According to lab measurements, HgI2O6 (P21) has a unit cell of 15.8 Å³ per atom.
In the laboratory, YB7Mo3 (Pnma) shows a unit cell of a = 11.01 Å, b = 3.1 Å, c = 12.86 Å, 10.0 Å³ per atom.
In the laboratory, C9H9NO4 (C2/c, 293 K) shows a unit cell of 9.6 Å³ per atom.
In the laboratory, C12H6Cl2N2OS4 (P-1, 293 K) shows a unit cell of 13.3 Å³ per atom.
In the laboratory, C6H2F2IN (P-1, 150 K) shows a unit cell of 14.5 Å³ per atom.
In the laboratory, RbLi6B2O6F (Pnma, 296 K) shows a unit cell of a = 8.41 Å, b = 15.96 Å, c = 5.08 Å, 10.7 Å³ per atom.
In the laboratory, TbNiAl (P-62m, polycrystal, 300 K) shows a unit cell of a = 7 Å, c = 3.88 Å.
In the laboratory, V0.8Cr1.2GaC (P63/mmc, 295 K) shows a unit cell of a = 2.91 Å, c = 12.72 Å.
In the laboratory, RbGaH2 (Pnma, 298 K) shows a unit cell of a = 7.45 Å, b = 4.48 Å, c = 9.55 Å, 19.9 Å³ per atom.
In the laboratory, EuBPt4 (P6/mmm, 293 K) shows a unit cell of a = 5.62 Å, c = 7.44 Å, 16.9 Å³ per atom.
In the laboratory, KDyH2C2SO9 (P21/c, 173 K) shows a unit cell of 11.8 Å³ per atom.
According to lab measurements, SrNb2Bi2O9 (Cmc21) has a unit cell of a = 25 Å, b = 5.51 Å, c = 5.51 Å, 13.5 Å³ per atom.